Laboratory data

composition & method & unit cell \\
\hline
LiPtF6 (R-3) & experiment & a = 5.024 Å, c = 13.623 Å \\
KCaH6N3 (P21/c) & experiment & 11.40 Å³ per atom \\
Mn0.9Zn0.1V2O4 (I41/a, tetragonal distorted spinel, 6 K) & experiment & a = 6.02 Å, c = 8.451 Å \\
TiSe2 (P-3m1) & experiment & a = 3.54 Å \\
Gd3Pt4Ge6 (Pnma, polycrystal) & experiment & a = 25.956 Å, b = 4.338 Å, c = 8.728 Å \\
TbTiSi (P4/nmm, powder) & experiment & a = 4.038 Å \\
TiH2 (I4/mmm) & experiment & a = 3.193 Å, c = 4.267 Å, 7.25 Å³ per atom \\
Ni0.7Pd0.2Bi (P63/mmc, kagome-NiAs, 2x2x1 superstructure) & experiment & a = 8.17 Å, c = 5.42 Å \\
Nd2Au5F21 (P41212) & experiment & a = 8.27 Å, c = 25.792 Å, 15.75 Å³ per atom \\
C8H4Cu3IN8 (C2/m, 100 K) & experiment & 11.83 Å³ per atom \\
KAgC2S2N2 (Pbca, 213 K) & experiment & a = 6.688 Å, b = 17.938 Å, c = 10.78 Å, 20.21 Å³ per atom \\
Ca0.2La1.25Ba1.55Cu3O7.1 (P4/mmm, tetragonal 123-type cuprate) & experiment & a = 3.897 Å, c = 11.73 Å \\
MnWO4 (P2/c) & experiment & 11.50 Å³ per atom \\
Pr2Rh3Ge5 (Ibam, powder, U2Co3Si5-type orthorhombic) & experiment & a = 10.078 Å, b = 12.091 Å, c = 5.978 Å \\
H6C5O2 (P212121, 163 K) & experiment & a = 5.37 Å, b = 8.971 Å, c = 9.92 Å, 9.19 Å³ per atom \\
CdIn2O4 (Fd-3m) & experiment & a = 9.166 Å \\
C6H15P2O10N3 (P21, 120 K) & experiment & 9.22 Å³ per atom \\
K3NO3 (I4cm) & experiment & a = 7.269 Å, c = 10.463 Å, 19.74 Å³ per atom \\
MnGeRu2 (Fm-3m, powder) & experiment & a = 5.985 Å \\
K3Sb2Au3 (R-3m) & experiment & a = 6.198 Å, c = 21.52 Å \\
CdAu (P3) & experiment & a = 8.095 Å, c = 5.794 Å, 18.27 Å³ per atom \\
CuCo2S3.8Se0.2 (Fd-3m, 295 K) & experiment & a = 9.487 Å \\
H5PbC4S2N (P-1) & experiment & 12.70 Å³ per atom \\
Cs2PH5O6 (P21/c, 100 K) & experiment & 13.44 Å³ per atom \\